formula, source, band gap [eV]
Ga0.68In0.32As0.35P0.65 (F-43m), experimental, 1.62
"Zn0.51Mn0.49Ga2Se4 (I-42m, temperature-dependent optical absorption, 0 K)", experimental, 2.38
"PdSe2 (Pbca, layered pentagonal, optical transmission and reflection)", experimental, 0.5
"Bi2Mo0.94W0.06O6 (Pca21, orthorhombic Aurivillius, UV-vis diffuse reflectance)", experimental, 2.56
"FeS (P-62c, hexagonal troilite)", experimental, 0.04
"Rb1.54Cu0.77Ti7.23O16 (I4/m, diffuse reflectance)", experimental, 2.35
"SrSi2 (P4132, infrared optical conductivity)", experimental, 0.04
"ZnCr1.95Ho0.05Se4 (Fd-3m, doped, cubic normal spinel, UV-vis-NIR diffuse reflectance, 300 K)", experimental, 1.22